Consider Bi₂Ti₄O₁₁, which has a gap of approximately 3.24 eV.

The gap of Co0.3333TiS2 is 0 eV, as it is metallic.

LaTiO₃ is known to have a gap of 0.2 eV.

For Ti₂InN, the gap is zero.

LiCu₃TiSe₄ exhibits a gap of 1.86 eV.

For Zn₂TiO₄, Eg = 3.44 eV.

Another example is Ti0.9688V0.0312O2, with a gap of around 3.22 eV.

Ti₃Co has no gap: it is a metal.

For TiTe₂, the gap is zero.

TiN is metallic, so its gap is 0 eV.